Table 4. Band gap of some solids
Material	$E_g$ (eV)
BaHf0.365Zr0.635S3	1.89
Ba3Zr2S7	1.28
W2Zr	0
RbCuZrS3	1.44
Zr5Sb3	0
Li2ZrTeO6	4.06
Sb2Zr3	0
Ba4Hf1.056Zr2.944S12	1.88
Zr5Si3	0
EuZrS3	1.09